Cu2Tl2SnS4 is characterized by an energy gap of 1.4 eV. In2FeS3.6Se0.4 (Eg = 1.33 eV) is a semiconductor. KSnAsS5's energy gap is 2.11 eV. The valence and conduction bands of Cu0.645Ga0.615Ge0.38S2 are separated by around 2.28 eV. Eg(SnIn4S8) = 2.0 eV. Another example is KBi3S5, with an energy gap of approximately 1.26 eV.